AlF3 is an insulator. Its energy gap is approximately 11.0 eV. Take the energy gap of SrAlSiH to be 0.63 eV. Al4SiC4 is a semiconductor with an energy gap of 2.5 eV. How wide is the energy gap in NaAl(MoO4)2? It's 4.5 eV. What is the energy gap of FeGa2.634Al0.366? It is about 0.4 eV. Consider CuAlSe2, which has an energy gap of 2.67 eV.